Ca5Ga2Sb6's band gap is about 0.43 eV.

The valence and conduction bands of CaAl2S4 are separated by 4.63 eV.

KCa2Nb3O10 is a wide-gap material. Its band gap is around 3.5 eV.

CaIr2 is a metal, with no band gap.